AgGaSnSe4 possesses an energy gap of 1.7 eV.

With an energy gap of about 2.66 eV, Zn0.97Cd0.03Se is a semiconductor.